Band gap
- Cu₂MnSnS₄: 1.59 eV
- Cu₂BaGeS₄: 2.49 eV
- Cu₆Sn₅: 0 eV
- Ti0.995Cu0.005O2: 3.17 eV
- Cu₃AsSe₄ (I-42m): 0.88 eV
- CuY₃GeS₇: 2.12 eV
- Cu₃BiS₃: 1.2 eV
- Cu₂Ga₄Te₇: 1.04 eV
- Cu₂CeSe₃: 0.22 eV
- InCuSeS: 1.2 eV